Measured properties

Q: What elastic constant C13 has been measured for Tb (P63/mmc, 295 K)?
A: 23 GPa.

Q: What elastic constant C13 has been measured for LiYF4 (I41/a)?
A: 53 GPa.

Task: give the experimental result for CeRu2Si2 (I4/mmm, tetragonal ThCr2Si2-type, 300 K).
Answer: elastic constant C13 81 GPa

Q: What elastic constant C13 has been measured for LaAlO3 (R-3c)?
A: 93 GPa.

Task: give the experimental result for FeCO3 (R-3c, by Brillouin spectroscopy).
Answer: elastic constant C13 75 GPa

Q: What elastic constant C13 has been measured for ErVO4 (I41/amd)?
A: 79 GPa.

Task: give the experimental result for SiO2 (C2/c).
Answer: elastic constant C13 103 GPa

Q: What elastic constant C13 has been measured for ZnF2 (P42/mnm)?
A: 83 GPa.

Q: What elastic constant C13 has been measured for Ca4.85Ce0.02La0.02P3Si0.1O12F0.9Cl0.08 (P63/m)?
A: 58 GPa.

Task: give the experimental result for ZnWO4 (P2/c).
Answer: elastic constant C13 102 GPa

Q: What elastic constant C13 has been measured for Ti5Si3 (P63/mcm)?
A: 53 GPa.